Energy gap
- CuTe₂Br: 1.2 eV
- Cs₂InAgBr₆: 2.36 eV
- cadmium(II) bromide (CdBr₂): 4.5 eV
- Cs2SnI3.18Br2.82: 1.52 eV